Table 8. Forbidden gap of some solids
Material	Eg (eV)
Li6PS5Cl	3.88
metallic lithium	0
Li2ZnSnSe4	2.0
Li0.5Ag0.5GaSe2	2.2
lithium bromide	7.6
LiCdP	1.3
Li2SrGeS4	3.75
B2LuOs	0
LuGG	5.53
Lu0.5Ho0.5VO4	3.68